The band gap is 0 eV for elemental lead, 2.86 eV for CsPbBr0.3Cl2.7, 0 eV for Zr₃Pb, 0.31 eV for lead monotelluride, 1.39 eV for Pb₁₀Ag₃Sb₁₁S₂₈, 3.0 eV for Pb₂Ti₄O₉F₂, 0.27 eV for lead monoselenide (PbSe), 1.65 eV for Sr1.3Pb0.7GeSe4, 1.5 eV for AgPbSbS₃ and 2.35 eV for Tl₄PbI₆.